Table 1. Energy gap of some solids
Material	$E_g$ (eV)
ZnSb	0.56
Na₂ZnSn₂S₆	2.71
Zn0.97Cd0.03Se	2.66
ZnLa₂Se₄	1.86
BaZnGeSe₄	2.46
Zn0.11Cd0.89Se	1.82
Cs₃ZnI₅	4.33
YbZnSn	0
K₂ZnS₂	3.9
Eu(ZnAs)₂	1.12